Ba2Cd2Cu2S5 is a semiconductor whose band gap is 2.21 eV.

For cesium cadmium chloride (CsCdCl3), the band gap is 4.75 eV.

The conduction band of Zn0.05Cd0.95S lies approximately 2.48 eV above its valence band.

Another example is Cd0.37Zn0.63Se, with a band gap of approximately 2.23 eV.

CdIn2Se2S2 is a semiconductor. Its band gap is 1.95 eV.

Cadmium chromium sulfide (CdCr2S4) is characterized by a band gap of approximately 1.6 eV.

Cadmium chloride (CdCl2) has a band gap of 6.4 eV.

Zn0.11Cd0.89Se possesses a band gap of 1.82 eV.

Cadmium tetraphosphide (CdP4) is a semiconductor with a band gap of about 1.0 eV.

The band gap of CdHgC4(SN)4 is around 3.27 eV.